SrTiN2 is a semiconductor with a band gap of 1.63 eV. TiSnO3 has a band gap of approximately 1.82 eV.